Table 3. Band gap of some solids
Material	$E_g$ (eV)
Sn₃O₄	2.9
Al₂₃O₂₇N₅	6.2
Co₂O₃	1.8
Ni(HO)₂	3.5
Sr₃Al₂O₆	6.3
Li₂MnO₃	2.17
BaSrTa₂(NO₂)₂	1.95
Sr₃Ti₂O₇	3.2
Ba₃In₂Cu₂S₂O₅	1.77
InGaZn₉O₁₂	3.02